CuRh2S4 is metallic, so its forbidden gap is 0 eV. Ni3Bi2S2 is a metal (Eg = 0 eV). ZnGa6Pb5S15 is a semiconductor whose forbidden gap is 2.32 eV. The valence and conduction bands of Sr2Sb2S3O2 are separated by 2.44 eV. CsCu5S3 is characterized by a forbidden gap of approximately 1.41 eV. It takes about 4.1 eV to lift an electron across the forbidden gap of barium aluminum sulfide (BaAl2S4). Cu3HoS3 is a semiconductor. Its forbidden gap is around 1.65 eV. The forbidden gap in gadolinium sesquisulfide amounts to 2.55 eV. CuBiSCl2 is a semiconductor with a forbidden gap of approximately 1.44 eV. What is the forbidden gap of antimony sulfobromide (SbSBr)? It is 2.22 eV.